Experiments find that La3FeGaS7 (P63, 173 K) has a unit cell of a = 10.18 Å, c = 6.022 Å.

Experiment gives Gd2Rh3Ga (R-3m, polycrystal) a unit cell of c = 11.901 Å.

Experiments find that Mn5Si0.7P0.3B2 (I4/mcm, 295 K) has a unit cell of a = 5.592 Å, c = 10.453 Å.

Experiments find that SnS (Pnma, orthorhombic) has a unit cell of b = 11.192 Å.

Experiments find that Ba3InCl3F6 (P63/m, 293 K) has a unit cell of a = 10.131 Å, c = 5.931 Å, 20.28 Å³ per atom.

Experiment gives HoSF (P4/nmm) a unit cell of a = 3.765 Å, c = 6.819 Å, 16.11 Å³ per atom.

Experiments find that SrAg2Si2 (I4/mmm) has a unit cell of a = 4.38 Å, c = 10.48 Å.

Experiments find that Fe3P2H16O16 (C2/m) has a unit cell of 8.38 Å³ per atom.